ZnYb₂S₄ is a semiconductor whose band gap is about 2.5 eV.

The band gap of RuS1.92 is about 1.29 eV.

SnS1.88Se0.12 is characterized by a band gap of 2.01 eV.

The accepted value for the band gap of TaS₃ is around 0.14 eV.